It takes around 1.8 eV to lift an electron across the band gap of Bi2O2NCN. Cr2O3 is a wide-gap material with a band gap of 3.4 eV. The valence and conduction bands of Li2SrTa2O7 are separated by 3.9 eV. For Li2PdO3, $E_g$ = 2.29 eV. The valence and conduction bands of RbIO3 are separated by 4.0 eV. $E_g$(Si6O3H6) = 2.6 eV.